With a band gap of around 4.13 eV, HgSO₄ is a wide-gap material. LiBa₂GaS₄ exhibits a band gap of approximately 3.54 eV. Take the band gap of Rb₂Sn₂S₈ to be approximately 2.16 eV. KInSnS₄ is known to have a band gap of 2.3 eV. KFeS₂ is a narrow-gap material. Its band gap is 0.35 eV. Another example is Y6Si2.5S14, with a band gap of 2.4 eV.